Measured properties

- Re2C (P63/mmc, powder): unit cell (experimental) a = 2.842 Å, c = 9.858 Å
- Tb11Ni4In9 (Cmmm, polycrystal): unit cell (experimental) c = 3.628 Å
- LaCdPO (P4/nmm): unit cell (experimental) a = 4.172 Å
- Ti0.862Nb0.238Al0.900 (P4/mmm): unit cell (experimental) c = 4.067 Å
- SmTaO4 (C2/c, powder): unit cell (experimental) b = 11.142 Å
- KReF6 (R-3, powder): unit cell (experimental) a = 7.53 Å
- Mn0.9Co2.1TeO6 (R-3, 295 K): unit cell (experimental) a = 8.687 Å, c = 10.535 Å
- Gd4RuMg (F-43m, powder): unit cell (experimental) a = 13.814 Å
- Te2Os (Pa-3): unit cell (experimental) a = 6.369 Å, 21.53 Å³ per atom
- SrCoO2.5 (Ima2, brownmillerite): unit cell (experimental) a = 5.47 Å, b = 5.574 Å, c = 15.745 Å
- Cs2AlF5 (Pmn21, 295 K): unit cell (experimental) a = 6.362 Å, b = 12.752 Å, c = 11.41 Å, 19.29 Å³ per atom
- HoBi (Fm-3m): unit cell (experimental) a = 6.228 Å, 30.20 Å³ per atom
- Cr3S4 (C2/m): unit cell (experimental) 15.71 Å³ per atom
- CuSO4 (Pnma): unit cell (experimental) a = 8.409 Å, b = 6.709 Å, c = 4.833 Å, 11.36 Å³ per atom
- Cu0.2Ni2.8Sn (P63/mmc): unit cell (experimental) a = 5.3 Å, c = 4.261 Å
- Zr2NiP2 (P63/mmc, powder, hexagonal Zr2NiP2 type, 300 K): unit cell (experimental) a = 3.772 Å, c = 12.886 Å